Al2Mg3 has a band gap of 0 eV. It is a metal. CuAlSe2 is known to have a band gap of 2.67 eV. Take the band gap of Li3AlN2 to be 4.4 eV. AlLa3 is a metal (Eg = 0 eV). Ba2AlSbS5's band gap is 2.57 eV. Take the band gap of Al2S3 to be around 4.1 eV.